VSi₂ has an energy gap of 0 eV. It is a metal.

VRu is a metallic conductor, and has no energy gap.

With an energy gap of 2.0 eV, VOCl is a semiconductor.

For Cs₂NaVCl₆, the energy gap is 2.64 eV.